Table 9. Bandgap of some solids
Material	Eg (eV)
AgPbSbS3	1.5
ThSO	2.22
Ba3S(GeOS3)	3.63
CsGaS3	2.78
PbGa2S4	2.38
tantalum trisulfide (TaS3)	0.14
Ag2S (monoclinic)	1.0
Cu2Tl2SnS4	1.4
BaScCuS3	2.06
ZrSSe	1.46